The accepted value for the bandgap of K3Ta2AsS11 is around 2.21 eV. Trizinc diarsenide (Zn3As2) is a semiconductor with a bandgap of around 0.93 eV. How wide is the bandgap in Hg3AsSe4I? It's 2.13 eV. GaP0.5As0.5 is a semiconductor. Its bandgap is 2.03 eV.